Some typical values of the band gap are 1.9 eV for SrCdGeSe₄, 0.84 eV for cadmium(II) oxide, 0 eV for CeIrGe₃, 6.16 eV for Cs2NaY0.997Ce0.003Br6, 0 eV for dicerium tricarbide, 0 eV for elemental cerium, 0 eV for CeRhIn₅, 0.37 eV for CeZn₃P₃, 0 eV for CeNi₂Si₂ and 2.08 eV for cerium fluorosulfide.